Some typical values of the band gap are 0.16 eV for PbBi0.4Sb1.6Te4, 1.58 eV for C₂₄H₅₆BiI₉N₄, 2.1 eV for Bi1.5Sb0.5YO4Cl, 1.75 eV for CuBi₂O₄, 0.2 eV for Bi0.3Sb1.7Te3, 0 eV for BiCu, 2.95 eV for Cs3Sb0.26Bi1.74Cl9, 0.2 eV for BiI0.3Br0.7, 1.8 eV for BiMnVO₅ and 1.86 eV for Bi₂ClIO₂.